The forbidden gap of Ru is 0 eV, as it is metallic.

The accepted value for the forbidden gap of RuAs2 is 0.8 eV.

With a forbidden gap of 0.26 eV, RuSi is a narrow-gap material.

The valence and conduction bands of RuGe are separated by approximately 0.15 eV.

RuS1.96 is known to have a forbidden gap of 1.38 eV.

CeRu2Ge2 has no forbidden gap: it is a metal.

BiRu is a metal (E_g = 0 eV).

LaRu2Si2 is metallic, so its forbidden gap is 0 eV.

LaRu2 is a metallic conductor, and has no forbidden gap.

It takes 1.7 eV to lift an electron across the forbidden gap of AgRhO2.